Experimental results

| formula | nanoindentation hardness [GPa], experimental |
|---|---|
| BaF2 (Fm-3m, (110) face) | 1.18 |